Cu3Al2 is a metallic conductor, and has no bandgap. For Cu0.88Ga0.815Ge0.17S2, the bandgap is around 2.15 eV.